Band gap
- palladium sulfide (PdS): 1.6 eV
- palladium: 0 eV
- SrPd₂Sb₂: 0 eV
- UPdSn: 0 eV
- palladium diselenide: 0.4 eV
- potassium palladium(II) chloride: 1.83 eV